Reported measurements

V5S8 (C2/m, 293 K): Mean V–S bond length in FeV4S8 (V5S8 with one V in five replaced by Fe), slightly shorter than the 2.390 Å that the source gives for undoped V5S8 | measured | value 2.3799 Å
Mg2SiO4 (Imma, (Imma setting): Lattice constant a (Imma setting) at a hydrostatic pressure of 7.30 GPa, down from 5.698 Å at ambient pressure | measured | value 5.633 Å